Another example is Tl0.8In0.8Sn0.2Se2, with an energy gap of 1.79 eV.

Nb4Sn is a metallic conductor, and has no energy gap.

Cu2ZnSn0.5Ge0.5S4 is a semiconductor whose energy gap is approximately 1.94 eV.

Sn1.03Te exhibits an energy gap of around 0.21 eV.

Take the energy gap of Rb2SnBr5.5I0.5 to be 2.29 eV.

The energy gap in RbSn2Br5 amounts to around 3.08 eV.

USn3 has no energy gap: it is a metal.

The valence and conduction bands of SnSe are separated by around 0.9 eV.

The energy gap is 1.82 eV in TiSnO3, against 1.5 eV in Ti(SnO2)2.